Some typical values of the gap are 3.1 eV for Ba0.6Sr0.4TiO3, 1.5 eV for Ti(SnO2)2, 3.17 eV for Ti0.995Cu0.005O2, 1.88 eV for Gd2Ti2S2O5, 2.8 eV for CdTiO3 and 1.19 eV for Zr0.2Ti0.8S3.